Hg₃S₂I₂ possesses a gap of about 2.25 eV.

CsSnI₂Br is a semiconductor with a gap of 1.4 eV.

It takes 3.8 eV to lift an electron across the gap of Cs₃Cu₂I₅.

Arsenic(III) iodide has a gap of approximately 2.08 eV.

What is the gap of SbI₃(S₈)₃? It is around 2.52 eV.

How wide is the gap in Cs₂Au₂I₆? It's 1.31 eV.

Rb₂Au₂I₆ and Tl₄CdI₆ have gaps of 1.11 and 2.8 eV, respectively.

Rubidium iodide (RbI) is an insulator with a gap of around 6.1 eV.

Consider Ba1.764H2.529I, which has a gap of 3.1 eV.